Measured properties

Ba2Y(CuO2)4 (Cmmm, along c, 295 K) by measurement -> resistivity 350 μΩ cm
HfSiS (P4/nmm, PbFCl-type tetragonal, in the basal plane, 300 K) by measurement -> resistivity 33 μΩ cm
Cu3P (P63cm, film, 295 K) by measurement -> resistivity 46 μΩ cm
VO1.01 (Fm-3m, 300 K) by measurement -> resistivity 2000 μΩ cm
Er (P63/mmc, along c, 295 K) by measurement -> resistivity 60.3 μΩ cm
SmCo9Si4 (I4/mcm, polycrystal, 295 K) by measurement -> resistivity 129 μΩ cm
BaVS3 (P63/mmc, along c, 295 K) by measurement -> resistivity 700 μΩ cm
VAs (Pnma, powder, 300 K) by measurement -> resistivity 473 μΩ cm
Ti3AlC2 (P63/mmc, ceramic, hexagonal 312 MAX phase, 300 K) by measurement -> resistivity 40 μΩ cm
PdCoO2 (R-3m, in the basal plane, 295 K) by measurement -> resistivity 3.05 μΩ cm
WTe2 (Pmn21, orthorhombic Td, in the basal plane, 290 K) by measurement -> resistivity 570 μΩ cm
Ni3Sn4 (C2/m, polycrystal, 295 K) by measurement -> resistivity 28.5 μΩ cm
Co1.25Ge (P213, 300 K) by measurement -> resistivity 120 μΩ cm
Ti3GaO (Cmcm, along c, 300 K) by measurement -> resistivity 160 μΩ cm
LuPtBi (F-43m, 300 K) by measurement -> resistivity 170 μΩ cm
SrNbO3 (Pm-3m, film, 300 K) by measurement -> resistivity 28.2 μΩ cm
Fe3NiN (Pm-3m, film, 50 nm, 300 K) by measurement -> resistivity 101 μΩ cm
BaFe1.84Co0.16As2 (I4/mmm, doped, 122 iron pnictide, in the basal plane, 295 K) by measurement -> resistivity 415 μΩ cm
Eu2Mg3Cu9As7 (P-6, 300 K) by measurement -> resistivity 125.3 μΩ cm
Ti (P63/mmc, in the basal plane, 273 K) by measurement -> resistivity 45.35 μΩ cm
PdCoO2 (R-3m, in the basal plane, 300 K) by measurement -> resistivity 3.65 μΩ cm
CaBi2 (Cmcm, 300 K) by measurement -> resistivity 47.34 μΩ cm
ThAsSe (P4/nmm, in the basal plane, 300 K) by measurement -> resistivity 200 μΩ cm
CuAl (C2/m, 295 K) by measurement -> resistivity 8.7 μΩ cm
SrIrO3 (Pnma, film, 50 nm, 300 K) by measurement -> resistivity 600 μΩ cm
LaCrAsO (P4/nmm, polycrystal, 300 K) by measurement -> resistivity 3800 μΩ cm
Sr3TiV2O9 (Pm-3m, 16 nm, 300 K) by measurement -> resistivity 573 μΩ cm
Bi2Pt (Pa-3, 300 K) by measurement -> resistivity 40 μΩ cm
NbAs (I41md, 300 K) by measurement -> resistivity 35 μΩ cm
Mn2AlB2 (Cmmm, polycrystal, 97.2% dense, 300 K) by measurement -> resistivity 540 μΩ cm
Ce(NiGe)2 (I4/mmm, along c, 295 K) by measurement -> resistivity 50 μΩ cm
TiB2 (P6/mmm, polycrystal, 99% dense, 298 K) by measurement -> resistivity 7.4 μΩ cm